Experimental results

[lab-measured] Y3Fe5O12 (Ia-3d): highest zone-centre phonon = 739 cm⁻¹
[lab-measured] Co0.25Cu0.75Fe2O4 (Fd-3m): highest zone-centre phonon = 702 cm⁻¹
[lab-measured] BaSr3(MoO4)4 (I41/a): highest zone-centre phonon = 888 cm⁻¹
[lab-measured] Bi2Se3 (R-3m): highest zone-centre phonon = 173 cm⁻¹
[lab-measured] DyVO4 (I41/a): highest zone-centre phonon = 825 cm⁻¹
[lab-measured] In2Se3 (R3m, 3-layer polytype, 295 K): highest zone-centre phonon = 250 cm⁻¹
[lab-measured] C6H4N2O4 (Pna21, powder): highest zone-centre phonon = 3099 cm⁻¹
[lab-measured] SrFe12O19 (P63/mmc, film, hexagonal M-type hexaferrite, 300 K): highest zone-centre phonon = 734 cm⁻¹
[lab-measured] LuVO4 (I41/amd): highest zone-centre phonon = 900 cm⁻¹
[lab-measured] K2C2 (I41/acd, powder): highest zone-centre phonon = 1821 cm⁻¹
[lab-measured] KC8 (Fddd): highest zone-centre phonon = 1522 cm⁻¹
[lab-measured] LaSb5O12 (R-3m, powder): highest zone-centre phonon = 794 cm⁻¹
[lab-measured] CsSeCN (Pnma, powder): highest zone-centre phonon = 2057 cm⁻¹
[lab-measured] Cu0.3Co2.7O4 (Fd-3m, powder, spinel): highest zone-centre phonon = 682 cm⁻¹
[lab-measured] ZrTiO4 (Pbcn, powder, zirconium titanate, Zr/Ti disordered): highest zone-centre phonon = 790 cm⁻¹
[lab-measured] LiV2O5 (Pnma, orthorhombic layered): highest zone-centre phonon = 989 cm⁻¹